Table 7. Gap of some solids
Material	Eg (eV)
LaCu6	0
lanthanum monogermanide	0
La4Ge3S6O6	3.67
Cs2NaLa0.995Ce0.005Br6	5.95
LaNiSi	0
LaNi4Cu	0
La2MnNiO6	1.4
LaErS3	1.6
Ba2LaBiO6	1.6
LaCoAsO	0